| Crystal | Band gap (eV) |
|---|---|
| CsPbBr2.4Cl0.6 | 2.41 |
| cesium hexabromoplatinate(IV) | 1.88 |